## ZnAu (Pm-3m)
Experimental results
elastic constant C44: 54.52 GPa